Bandgap
- Sr₃Sc₂Cu₂S₂O₅: 3.14 eV
- CsTaN₂: 2.2 eV
- strontium pyrotantalate (Sr₂Ta₂O₇): 4.6 eV
- tantalum diantimonide (TaSb₂): 0 eV